## CaO (Fm-3m): Isothermal Anderson-Grüneisen parameter of rock-salt CaO, δT = -B_T (∂ ln α_V/∂p)_T, in the zero-pressure limit (positive means that pressure lowers the thermal expansion coefficient): lower end of the experimental range 5.01-6.19 over the temperatures measured. It comes from the temperature dependence of the bulk modulus and the expansion at 1 bar, not from expansion measured under pressure
Experimental results
value: 5.01 dimensionless